The energy gap is 3.9 eV in CuSeO3, against 3.27 eV in Ba3Sc2Cu2S2O5.

The energy gap of LiCu3TiS4 is 2.23 eV.

YBa2Cu3O6 is characterized by an energy gap of 1.7 eV.